Table 4. Band gap of some solids
Material	Eg (eV)
chromium antimony triselenide (CrSbSe3)	0.7
Sb4Cl2O5	3.4
cesium antimony iodide	2.04
La4InSbS9	2.07
U3Sb4Rh3	0
Cs3Sb1.86Bi0.14Cl9	2.88
NiMnSb	0
Pb10Ag3Sb11S28	1.39
Cs3Bi1.2Sb0.8Br9	2.47
MnSb2S4	1.0